The band gap is 2.26 eV in CsSnCl1.5Br1.5, against 0.54 eV in KSnSb. It takes 0.18 eV to lift an electron across the band gap of tin monotelluride. The band gap of UCu2Sn is 0 eV, as it is metallic. CdTl2SnSe4 is a semiconductor whose band gap is approximately 1.39 eV. The band gap in Si0.096Ge0.882Sn0.022 amounts to around 0.74 eV.